CsNbWO₆ is a wide-gap material with an energy gap of 3.5 eV. Nb₅SiB₂ is a metallic conductor, and has no energy gap. AgNb0.35Ta0.65O3 exhibits an energy gap of around 3.0 eV. Nb₃P is metallic, so its energy gap is 0 eV. Consider CsLa₂Ti₂NbO₁₀, which has an energy gap of approximately 3.85 eV. NbB₂ is a metal (Eg = 0 eV).